The band gap is 0 eV for NaAg2, 3.0 eV for Na6ZnSe4, 2.3 eV for NaInS2 and 0.9 eV for NaV2O5.